formula	band gap (lab-measured) [eV]
AlN (P63mc, film, wurtzite, photoluminescence)	6.12
CaTaO2N (Pnma, diffuse reflectance)	2.48
Li2MnSn3S8 (Fd-3m, powder, spinel, UV-vis diffuse reflectance)	1.28
BiBrO (P4/nmm, nanostructure, 28 nm, UV-vis diffuse reflectance)	2.69
InSe (R3m, nanostructure, 5 layers, Photoluminescence, 300 K)	1.48
Sr2Ta2O7 (Cmcm)	4.6
CaMg2N2 (P-3m1, powder, optical reflectance)	3.25
Ti0.97Co0.03O2 (P42/mnm, doped, rutile, UV-Vis-NIR transmittance)	2.82
BaTiO3 (P4mm)	3.2
Pb0.865Sr0.135Se (Fm-3m, rock salt, FTIR transmission, 300 K)	0.58
MgO (Fm-3m, film, 0.42 nm, (100) face, scanning tunnelling spectroscopy, 300 K)	5.0
Zn0.11Cd0.89Se (P63mc, free-exciton photoluminescence at room temperature)	1.82
GaTe0.6Se0.4 (C2/m, micro-photoluminescence)	1.78
WS2 (P63/mmc, monolayer, scanning tunnelling spectroscopy, 77 K)	2.62
PbI2 (P63mc, nanostructure, 6 nm, band-edge photoluminescence peak wavelength)	2.46
Cd0.95Mg0.05Te (F-43m, Near-infrared transmittance)	1.52
CdTe (F-43m, film, cubic (zincblende), UV-vis transmission)	1.57
Sr2ZnCu2(SeO)2 (I4/mmm, powder, diffuse reflectance)	2.16
CsSnCl3 (Pm-3m, film, UV-vis absorption)	2.88
Bi0.5Na0.5TiO3 (R3c, rhombohedral perovskite)	3.3
CuGeO3 (Pmma, orthorhombic chain germanate, optical absorption)	3.5
MnSe (Fm-3m, film, UV-visible optical transmission)	2.5
Zn(InS2)2 (P63mc, nanostructure, 4 layers, micro-absorption edge)	2.98
Zn0.969Co0.031S (P63mc, nanostructure, UV-Vis)	3.51